| Crystal | E_g (eV) |
|---|---|
| RhTeCl | 0.7 |
| CdCl2 | 6.4 |
| CsSnCl3 | 2.8 |
| Cs2PbI2Cl2 | 3.04 |